composition & method & magnetic order \\
\hline
Er3Cu4Ge4 (Immm, by neutron diffraction, on a powder) & experiment & antiferromagnetic \\
TmPt2Al3 (Cmmm, orthorhombic YPt2Al3-type) & experiment & ferromagnetic \\
DySiPt (Pnma, at low temperature) & experiment & antiferromagnetic \\
GdAuIn (P-62m, hexagonal ZrNiAl type) & experiment & antiferromagnetic \\